Forbidden gap
- Sr: 0 eV
- SrGa₂O₄: 4.7 eV